Reported measurements

formula, source, unit cell
Fe0.975Co0.025Ga3 (P42/mnm), experimental, "a = 6.265 Å, c = 6.555 Å"
Th2Fe17 (R-3m), experimental, "a = 8.578 Å, c = 12.476 Å, 13.95 Å³ per atom"
Sr1.85Ta15O32 (R-3), experimental, "a = 7.774 Å, c = 35.162 Å"
In2Mn2O7 (Fd-3m), experimental, a = 9.717 Å
InS (Pnma), experimental, "a = 10.642 Å, b = 3.94 Å, c = 4.442 Å, 23.28 Å³ per atom"
"C6H5O2N2Cl (Pc, 293 K)", experimental, 11.31 Å³ per atom
Re2Te5 (Pbca), experimental, "a = 12.935 Å, b = 14.212 Å, c = 13.003 Å, 28.46 Å³ per atom"
"TiFe2Sn (Fm-3m, powder, 295 K)", experimental, a = 6.063 Å
Ce8Ni18P11 (P-6m2), experimental, "a = 18.208 Å, c = 3.888 Å, 15.08 Å³ per atom"
GdPd3 (Pm-3m), experimental, "a = 4.08 Å, 16.98 Å³ per atom"
Y2SiCO7 (P-1), experimental, 11.40 Å³ per atom
"NiCo2S4 (Fd-3m, powder)", experimental, a = 9.387 Å
"Nd0.4Sm0.4Eu0.4Gd0.4Tm0.4Zr2O7 (Fd-3m, pyrochlore)", experimental, a = 10.554 Å
TmBRh3 (Pm-3m), experimental, "a = 4.145 Å, 14.24 Å³ per atom"
PrAl1.19Si0.81 (I41/amd), experimental, "a = 4.226 Å, c = 14.534 Å"
LiMg18FeO20 (Fm-3m), experimental, a = 4.209 Å
HfSiPt (Pnma), experimental, "a = 6.549 Å, b = 3.883 Å, c = 7.506 Å, 15.91 Å³ per atom"
"V5S8 (C2/m, powder)", experimental, b = 6.65 Å
"CuH8C5NClO2F2 (Pnma, 200 K)", experimental, "a = 16.478 Å, b = 6.811 Å, c = 7.638 Å, 10.72 Å³ per atom"
"C3H8PO2 (P-1, 294 K)", experimental, 9.21 Å³ per atom
"YVO4 (I41/amd, powder)", experimental, "a = 7.1 Å, c = 6.28 Å"
InPd (Pm-3m), experimental, a = 3.243 Å
Sc2CdS4 (Fd-3m), experimental, a = 10.726 Å
MgB1.8C0.2 (P6/mmm), experimental, "a = 3.045 Å, c = 3.522 Å"